RbTb₂CuSe₄ is characterized by an energy gap of 1.62 eV.

Cu₃TbS₃ possesses an energy gap of 1.62 eV.